Task: give the experimental result for AgIn5S8 (Fd-3m, 3e+19 carriers per cm³, Hall, 300 K).
Answer: electron mobility 120 cm²/(V s)

Task: give the experimental result for Pb0.723Sn0.277Se (Fm-3m, 2.7e+18 carriers per cm³, Hall, 300 K).
Answer: electron mobility 1100 cm²/(V s)

Q: What electron mobility has been measured for PbTe (Fm-3m, 295 K)?
A: 1400 cm²/(V s).

Task: give the experimental result for In0.69Al0.31As0.41Sb0.59 (F-43m, 5.5e+16 carriers per cm³, Hall, 295 K).
Answer: electron mobility 2700 cm²/(V s)

Task: give the experimental result for BiTeI (P3m1, 1.9e+19 carriers per cm³, in the basal plane, Hall, 295 K).
Answer: electron mobility 15 cm²/(V s)

Q: What electron mobility has been measured for Ag2Se (P212121, polycrystal, Hall, 295 K)?
A: 1500 cm²/(V s).

Q: What electron mobility has been measured for Pb0.995Cr0.005Se (Fm-3m, 8.8e+18 carriers per cm³, Hall, 295 K)?
A: 1006 cm²/(V s).

Task: give the experimental result for CdS (P63mc, drift, 295 K).
Answer: electron mobility 275 cm²/(V s)